How wide is the band gap in Sr₂GaO₃CuS? It's around 2.43 eV. The band gap of UCoGa is 0 eV, as it is metallic. How wide is the band gap in CuGaSe0.75Te1.25? It's approximately 1.44 eV. LiBa₂GaS₄ possesses a band gap of approximately 3.54 eV. CdGa₂S₄'s band gap is 3.44 eV. ZnGa₂Se₄ has a 2.2 eV band gap. LuGa₅Co is a metal (Eg = 0 eV). How wide is the band gap in Ga2.25As0.75Se2.25? It's 1.7 eV. LaGa₂ has a band gap of 0 eV. It is a metal. Mn₃Ga is a metal (Eg = 0 eV).